Experimental results

When Nd4Au2O9 (Pbcn) is measured, the unit cell is a = 11.981 Å, b = 6.147 Å, c = 11.964 Å, 14.69 Å³ per atom.